Band gap
- NpOs₂: 0 eV
- NpPt₃: 0 eV
- NpAl₂: 0 eV
- LaNiPO: 0 eV
- V₂PO₅: 0.48 eV
- BiOBr0.125I0.875: 1.75 eV
- BaPd(SeO₃)₂: 2.15 eV
- SrB₄O₇: 10.33 eV
- ZnMoO₄: 3.22 eV
- Bi₂InTaO₇: 2.81 eV